Mg3Sb1.4Bi0.6 has a band gap of 0.27 eV. Barium magnesium fluoride (BaMgF4) is known to have a band gap of around 9.5 eV. For lithium magnesium germanate (Li2MgGeO4), E_g = 5.47 eV. LaMg6Ga6S16 possesses a band gap of 3.0 eV. MgAlB4 is a metallic conductor, and has no band gap. With a band gap of about 1.6 eV, trimagnesium diphosphide (Mg3P2) is a semiconductor.